Reported measurements

| formula | unit cell, measured |
|---|---|
| C2H20CdN6O12S2 (P-1, 293 K) | a = 6.44 Å, b = 6.46 Å |
| BaTiO3 (R3m) | a = 5.65 Å, c = 6.96 Å, 12.8 Å³ per atom |
| Rb0.5Cs1.5PdC2 (P-3m1, 295 K) | c = 5.3 Å |
| H8C3NCl (P212121, 150 K) | a = 8.11 Å, b = 9.56 Å, c = 11.96 Å, 8.9 Å³ per atom |
| Mo3Os (Pm-3n) | a = 4.97 Å |
| Si4MoPt3 (Pnma, 293 K) | a = 5.51 Å, b = 3.49 Å, c = 24.31 Å, 14.6 Å³ per atom |
| NdH6C6SNO8 (P21/c, 293 K) | 10.8 Å³ per atom |
| Ce2Ru4Mg17 (I-42m) | a = 9.87 Å, c = 10.09 Å |
| YbPd3 (Pm-3m) | a = 4.05 Å, 16.7 Å³ per atom |
| BiH6C3S2I2N (C2/c, 100 K) | 17.8 Å³ per atom |
| BaCrP2O7 (P-1) | 13.1 Å³ per atom |
| ZnCu2GeSe4 (I-42m, powder, 295 K) | a = 5.61 Å, c = 11.05 Å |
| AgC4N3 (Ima2, 250 K) | a = 8.01 Å, b = 10.07 Å, c = 6.23 Å |
| AsH5CNO2 (C2/c, 100 K) | 9.9 Å³ per atom |
| Na3PuO4 (Fmmm, powder, 295 K) | a = 6.65 Å |
| PrNi2 (Fd-3m) | a = 7.28 Å, 16.1 Å³ per atom |